composition	value (measured) [I atoms per Mo6Te8-xIx formula unit]
Te4Mo3 (R-3, powder): Solubility limit of iodine replacing tellurium in Mo6Te8-xIx, as the largest x (I atoms per Mo6 cluster). The lattice constants stop changing beyond it, which is taken to show that iodine fills only the two Te sites on the threefold axis	2